Ga0.90In0.10Se
Band gap: 1.92 eV

UGa2
Band gap: 0 eV

PbGa2GeS6
Band gap: 2.37 eV

Cu0.68Ga0.64Ge0.35S2
Band gap: 2.3 eV